MoIr
Energy gap: 0 eV

IrZn2
Energy gap: 0 eV

IrLaSi2
Energy gap: 0 eV

SrIr2
Energy gap: 0 eV

IrNb
Energy gap: 0 eV

yttrium iridate
Energy gap: 0.4 eV

CeIrIn5
Energy gap: 0 eV

Ta3Ir
Energy gap: 0 eV

IrGe
Energy gap: 0 eV

IrMn3
Energy gap: 0 eV